It takes 1.87 eV to lift an electron across the bandgap of SnS1.7Se0.3.

$E_g$(Tl2SnTe5) = 0.25 eV.

Nb3Sn2 is metallic, so its bandgap is 0 eV.

The valence and conduction bands of Na2BaSnS4 are separated by around 3.27 eV.

SnTe and Tl4Sn5S12 have bandgaps of 0.18 and 1.51 eV, respectively.

Consider Cs2SnCl5.11Br0.89, which has a bandgap of 4.42 eV.

BaSn3 is a metal, with no bandgap.

Sn2SbS1.8Se0.2I3 is known to have a bandgap of about 1.6 eV.

Cs2HgSn3Se8 is a semiconductor whose bandgap is 1.96 eV.